Values from experiment

- Ca3TaGa3Si2O14 (P321, along c, 295 to 1473 K): linear thermal expansion coefficient (experimental) 8.17 10⁻⁶/K
- NaCrO2 (R-3m, powder, O3-type layered, in the basal plane, 300 K): linear thermal expansion coefficient (experimental) 7.3 10⁻⁶/K
- SrLiAlF6 (P-31c, in the basal plane, 295 K): linear thermal expansion coefficient (experimental) 18.8 10⁻⁶/K
- TiSi2 (Cmcm, film, 295 to 648 K): linear thermal expansion coefficient (experimental) 10.9 10⁻⁶/K
- Tc (P63/mmc, at 293 K): linear thermal expansion coefficient (experimental) 8.18 10⁻⁶/K
- Ti2AlC0.5N0.5 (P63/mmc, in the basal plane, 298 to 1073 K): linear thermal expansion coefficient (experimental) 8.4 10⁻⁶/K
- MnO2 (P42/mnm, powder, 298 to 673 K): linear thermal expansion coefficient (experimental) 8.53 10⁻⁶/K
- FeSi (P213, polycrystal, 273 K): linear thermal expansion coefficient (experimental) 15.7 10⁻⁶/K